Values from experiment

Researchers measured Li4BH10N3 (I213, 293 K) and found that its unit cell is a = 10.68 Å, 8.5 Å³ per atom. When LuSnAu (F-43m) is measured, the unit cell is a = 6.57 Å, 23.6 Å³ per atom. When Bi0.5Sb1.5Te3 (R-3m) is measured, the unit cell is c = 30.51 Å. When Ti3Al0.333Si0.667C2 (P63/mmc, 312 MAX phase, hexagonal, 300 K) is measured, the unit cell is a = 3.07 Å, c = 17.86 Å.